BaNb2O6 has a wider forbidden gap (3.77 eV) than BiMnVO5 (1.8 eV). PbCO3 exhibits a forbidden gap of 4.4 eV. Zn3Pb3TeP2O14 is known to have a forbidden gap of around 4.9 eV.